Measured properties

[measured] BiNp (Fm-3m): Néel temperature = 192 K
[measured] Na0.5CoO2 (Pmmn, by NMR and magnetic susceptibility, on a powder): Néel temperature = 88 K
[measured] U2RhIn8 (P4/mmm, by specific heat and magnetisation, on a single crystal): Néel temperature = 117 K
[measured] NdMnSi (P4/nmm, roughly, of the Mn moments, by magnetisation and neutron diffraction, for Mn): Néel temperature = 280 K
[measured] CuCrO2 (R-3m, of the Cr moments, with order between the layers only below 23.6 K, from the magnetic susceptibility, on a single crystal, for Cr): Néel temperature = 24 K
[measured] LaFe12B6 (R-3m): Néel temperature = 36 K
[measured] CoSO4 (Pnma): Néel temperature = 12 K
[measured] Na4FeO4 (P-1, on a powder): Néel temperature = 16 K